Some typical values of the band gap are 0 eV for Cd, 2.2 eV for K2CdSnS4, 3.15 eV for Cd2GeO4 and 2.43 eV for CdGa2Se4.